Titanium diselenide's bandgap is around 0.08 eV.

CaLa2Ti3O10 exhibits a bandgap of about 3.4 eV.

How wide is the bandgap in Sr0.95Ti0.995Cu0.005O3? It's around 3.3 eV.

SrLa2Ti3O10 possesses a bandgap of 3.14 eV.